The bandgap is 0 eV for As3Pd5, 0 eV for Zr4Pd2O, 1.6 eV for PdS, 0 eV for UPd2Al3, 0 eV for PdH and 0 eV for AsPd5.